Sr2TaInO6 (Eg = 3.84 eV) is a wide-gap material. What is the band gap of Sr2ScO3CuSe? It is around 2.95 eV.